The bandgap is 0.5 eV for platinum diarsenide and 1.36 eV for dipotassium hexaiodoplatinate.